| composition | highest zone-centre phonon [cm⁻¹], measured |
|---|---|
| SnSb2Te4 (R-3m, rhombohedral septuple-layer, 300 K) | 162.4 |
| HfS3 (P21/m, monoclinic P2_1/m, 300 K) | 524 |
| K2PtC2 (P-3m1, powder) | 1840 |
| Cr2S3 (R-3, powder) | 363.5 |
| Ni(HO)2 (P-3m1, powder, 295 K) | 3639 |
| CsI (Pm-3m) | 63.71 |
| Ca5(IrO4)3 (P-62m, 295 K) | 657.3 |
| TiO2 (P42/mnm, 300 K) | 828 |
| SiC (F-43m, 3C (beta, cubic zinc blende)) | 795.9 |
| CuAlO2 (R-3m, rhombohedral delafossite) | 767.2 |
| SiSe2 (Ibam, bulk chain structure of edge-sharing tetrahedra) | 515 |
| Cu2CdGeS4 (Pmn21, powder, 295 K) | 388 |
| GaAs0.66Sb0.34 (F-43m) | 254 |
| YAsO4 (I41/amd, powder) | 888 |
| HoPO4 (I41/amd, 295 K) | 1055 |
| CrFeAs (P-62m, 295 K) | 318 |
| Na2CO3 (C2/m, film, 80 K) | 1425 |
| CuWO4 (P-1) | 906 |
| MnSi (P213, 288 K) | 447 |
| ZnCr2O4 (Fd-3m, cubic spinel) | 692 |
| CrAgSe2 (R3m, in the basal plane, 14 K) | 263.7 |
| Co4Ta2O9 (P-3c1, polycrystal, 295 K) | 799 |
| Sr2CoWO6 (I4/m, powder, 295 K) | 850 |
| Si0.85Ge0.15 (Fd-3m, diamond-type random alloy, 300 K) | 511 |
| Mg(OH)2 (P-3m1, powder, brucite) | 3698 |
| I2O4 (P21/c) | 830 |
| GaP (F-43m, 300 K) | 366 |
| Sr2Nb2O7 (Cmc21, 300 K) | 864.9 |
| RbAlCl4 (Pnma) | 505 |
| SrAlGeH (P3m1, powder) | 1220 |
| Sr2CuWO6 (I4/m, polycrystal, 295 K) | 857 |
| CaIr0.3Pt0.7O3 (Cmcm) | 703 |